The valence and conduction bands of Ga2Sn2S5 are separated by about 2.14 eV.

RuGa2 exhibits a band gap of about 0.42 eV.

CoGa2O4 has a band gap of 3.55 eV.

UGa2 is a metallic conductor, and has no band gap.

Mn3Ga is a metal, with no band gap.

UCoGa has no band gap: it is a metal.